What is the band gap of LaPt₄Ge₁₂? It has none, as it is a metal.

For La₅Ge₃, the band gap is zero.

LaBi₂ClO₄ is a semiconductor with a band gap of around 2.79 eV.

LaSi₅ has a band gap of 0 eV. It is a metal.